[lab-measured] Cr2HgS4 (Fd-3m, 295 K): Quasi-hydrostatic pressure at which cubic Fd-3m HgCr2S4 transforms (first order, reversibly) to a tetragonal I41/amd phase with CrS6 octahedra flattened along c, by X-ray diffraction at room temperature: value = 20 GPa
[lab-measured] KMnF3 (Pm-3m, cubic perovskite to tetragonal): cubic to tetragonal transition: value = 3.1 GPa
[lab-measured] BaF2 (Fm-3m, 300 K): Pressure at which BaF2, compressed from the fluorite phase at 300 K, turns into the hexagonal P63/mmc (Ni2In-type) phase; it forms from the intermediate cotunnite (Pnma) phase, which replaces fluorite at 3.0 GPa: value = 15.5 GPa
[lab-measured] NbN (Fm-3m, powder): Resistance of the cell volume to hydrostatic pressure: measured zero-pressure bulk modulus B0 = -V dP/dV of rock-salt NbN (positive means the volume shrinks as pressure rises; uncertainty 2 GPa, with B0' = 4.4): value = 319 GPa